Cs2Hg6S7
Energy gap: 1.63 eV

Hg3AsSe4Br
Energy gap: 2.1 eV